Band-gap energy
- BaPrCuS3: 2.1 eV
- SrCdGeS4: 2.6 eV
- Tm2S3: 2.43 eV
- AgIn5S8: 1.8 eV
- BaS: 3.8 eV
- CdEr2S4: 1.8 eV